Consider Bi0.5Y0.5VO4, which has a band gap of 2.7 eV.

BiOBr has a 2.75 eV band gap.

For AgPbBiTe₃, E_g = 0.28 eV.

E_g(Bi₄O₅I₂) = 2.18 eV.